- BiI (C2/m, at 316 K, by angle-resolved photoemission, on a single crystal): band topology (lab-measured) weak
- Bi2Te2S (R-3m, at 15 K, by spin-resolved photoemission, on a single crystal of Bi₂Te₁.₈₅S₁.₁₅): band topology (lab-measured) strong
- Bi2Se3 (R-3m, by angle-resolved photoemission, on a single crystal): band topology (lab-measured) strong
- LaSb (Fm-3m, at 30 K, by angle-resolved photoemission, on a single crystal): band topology (lab-measured) trivial